Band gap
- Mo6S8: 0 eV
- CsGaS3: 2.78 eV
- RuS1.90: 1.25 eV
- SrCdSiS4: 3.61 eV